chromium heminitride
Band gap: 0 eV

chromium antimony triselenide
Band gap: 0.7 eV

Cr₃Os
Band gap: 0 eV

chromium tribromide (CrBr₃)
Band gap: 1.48 eV

neodymium orthochromite
Band gap: 3.1 eV

chromium antimony trisulfide
Band gap: 0.9 eV